Mn(SbO₂)₂ has a 2.65 eV band gap.

The band gap of LaOMnAs is around 1.07 eV.

Eg(MnGa₂Se₄) = 2.5 eV.

MnS₂ possesses a band gap of about 2.0 eV.

Mn₂Ga is a metallic conductor, and has no band gap.

MnPS₃ is a semiconductor with a band gap of 3.0 eV.